How wide is the gap in K3AgSn3Se8? It's 1.8 eV.

Potassium calcium fluoride (Eg = 10.86 eV) is an insulator.

K2SbF2Cl3 exhibits a gap of approximately 4.01 eV.

KCu4S3 is a metallic conductor, and has no gap.